Values from experiment

Task: give the experimental result for Gd(IO3)3 (P21/c, 297 K).
Answer: unit cell a = 7.136 Å

Q: What unit cell has been measured for Cu1.96Zn0.99Ge0.28Si0.74Se4 (Pc)?
A: b = 6.75 Å.

Q: What unit cell has been measured for C7H7Br (P21, 150 K)?
A: a = 4.592 Å, b = 7.737 Å, c = 9.507 Å.

Q: What unit cell has been measured for Be0.09Zn0.91O (P63mc, film)?
A: c = 5.151 Å.

Q: What unit cell has been measured for MnCo2Si (Fm-3m, polycrystal, 295 K)?
A: a = 5.66 Å.

Task: give the experimental result for V3Pd (Pm-3n).
Answer: unit cell a = 4.816 Å, 13.96 Å³ per atom

Task: give the experimental result for Cu3.01Sb0.89As0.12Se3.98 (I-42m).
Answer: unit cell a = 5.631 Å, c = 11.23 Å

Q: What unit cell has been measured for In2Au3 (P-3m1)?
A: a = 4.537 Å, c = 5.659 Å.

Q: What unit cell has been measured for K4RuN6O12 (R-3)?
A: a = 7.567 Å, c = 22.206 Å, 15.96 Å³ per atom.

Q: What unit cell has been measured for TiFeH1.94 (Cmmm)?
A: b = 7.029 Å.

Task: give the experimental result for Li0.084Na0.616Ba0.3Nb0.7Ti0.3O3 (Pm-3m, cubic perovskite, 300 K).
Answer: unit cell a = 3.967 Å

Q: What unit cell has been measured for Li3Tl (Fm-3m)?
A: a = 6.671 Å, 18.55 Å³ per atom.

Q: What unit cell has been measured for Ce4Te3N2 (Pnma)?
A: a = 7.393 Å, b = 11.697 Å, c = 11.48 Å.

Task: give the experimental result for NbGa3 (I4/mmm, 293 K).
Answer: unit cell a = 3.793 Å, c = 8.705 Å

Q: What unit cell has been measured for C3H9O2NCl (P1, 100 K)?
A: 9.15 Å³ per atom.

Q: What unit cell has been measured for Li2In2SiS6 (Cc, 296 K)?
A: 21.87 Å³ per atom.